The band gap of VH0.5 is 0 eV, as it is metallic. SiH0.8O0.1Cl0.1 possesses a band gap of approximately 2.53 eV. Take the band gap of H2 to be about 15.0 eV. Palladium hydride (PdH) is a metallic conductor, and has no band gap. The valence and conduction bands of RbH3(SeO3)2 are separated by approximately 4.84 eV. For magnesium nickel hydride (Mg2NiH4), the band gap is around 1.68 eV.